Band gap
- Ce3Pt3Sb4: 0.08 eV
- Y2GdSbO7: 2.44 eV
- UPdSb: 0 eV
- NaSbTe2: 0.47 eV